Gap
- RuS1.95: 1.36 eV
- RuSi0.5Ge0.5: 0.2 eV